Take the gap of LiB3O5 to be 7.78 eV. The gap of NbRuB is 0 eV, as it is metallic. OsB2 is metallic, so its gap is 0 eV. Mo2NiB2 is metallic, so its gap is 0 eV. The gap in YbB6 amounts to 0.3 eV. B2LaRh3 has no gap: it is a metal.